Laboratory data

Experiment gives PtCCl2O (P42/m) a unit cell of a = 11.183 Å, c = 3.525 Å, 22.04 Å³ per atom.
Experiments find that Cu2C3N14H10 (P-1, 293 K) has a unit cell of 10.61 Å³ per atom.
Experiment gives Cs2HgCl4 (P21/c) a unit cell of 34.84 Å³ per atom.
Experiment gives Nb3Rh0.70Ir0.30 (Pm-3n) a unit cell of a = 5.134 Å.
Experiments find that MnPSe3 (R-3, rhombohedral layered van der Waals, hexagonal setting) has a unit cell of a = 6.387 Å, c = 19.996 Å.
Experiments find that CsPrS2 (R-3m) has a unit cell of a = 4.232 Å, c = 24.054 Å.
Experiments find that ZrCu4Ag (F-43m, polycrystal) has a unit cell of a = 6.96 Å.
Experiments find that CuAsPbS3 (Pmn21) has a unit cell of a = 7.634 Å.
Experiments find that CuH8C4O5 (C2/c) has a unit cell of 9.67 Å³ per atom.
Experiments find that MoTe2 (P21/m, 1T' monoclinic) has a unit cell of a = 6.327 Å, b = 3.475 Å.
Experiment gives Sr2SnO4 (I4/mmm, powder) a unit cell of a = 4.053 Å, c = 12.6 Å.
Experiments find that Fe (Im-3m, powder, bcc, 291 K) has a unit cell of a = 2.863 Å.
Experiments find that Pr3Ni2B2N2.7 (I4/mmm, 295 K) has a unit cell of a = 3.622 Å, c = 20.516 Å.
Experiment gives Mg (P63/mmc) a unit cell of a = 3.209 Å, c = 5.21 Å, 23.24 Å³ per atom.
Experiment gives C10H22I2N10NiS2 (P-1, 293 K) a unit cell of 11.68 Å³ per atom.
Experiments find that CsEuF3 (Pm-3m) has a unit cell of a = 4.78 Å.